ScV0.4P0.6O4 is known to have a band gap of 3.61 eV. What is the band gap of ScPO4? It is around 7.2 eV. ScV0.3P0.7O4 (Eg = 3.94 eV) is a wide-gap material. The accepted value for the band gap of Sc2Se3 is about 2.13 eV. What is the band gap of ScS? It has none, as it is a metal. Another example is PrScO3, with a band gap of about 4.74 eV.